Cs3Sb0.26Bi1.74Cl9 and Zn2NCl have energy gaps of 2.95 and 3.21 eV, respectively.

It takes 1.49 eV to lift an electron across the energy gap of Nb3Se5Cl7.

Titanium(III) oxychloride (TiOCl) exhibits an energy gap of approximately 1.8 eV.

Hg3S2Cl2 has a 2.56 eV energy gap.

Ca3Cu2O4Cl2 is a semiconductor. Its energy gap is 1.4 eV.

The accepted value for the energy gap of tritellurium dichloride (Te3Cl2) is around 1.52 eV.

CsPbBr2Cl has a 2.57 eV energy gap.

Another example is rubidium chloride (RbCl), with an energy gap of 8.29 eV.

The energy gap of CuBiSCl2 is approximately 1.44 eV.